The conduction band of CdGa₄Sb₄Te lies about 0.8 eV above its valence band.

The accepted value for the bandgap of silver antimony sulfide (AgSbS₂) is about 1.72 eV.

Ce₄Sb₃ is a metal (E_g = 0 eV).

How wide is the bandgap in PbSb₂S₄? It's 1.13 eV.

AgSb0.3Bi2.7S5 is a semiconductor with a bandgap of 0.6 eV.

The bandgap of Ga0.75In0.25Sb is 0.5 eV.

The bandgap in cobalt sulfoantimonide amounts to 0.69 eV.

Mg3Sb1.2Bi0.8 has a 0.24 eV bandgap.

Take the bandgap of Sr₂GaSbO₆ to be 3.83 eV.

SbSn is a metallic conductor, and has no bandgap.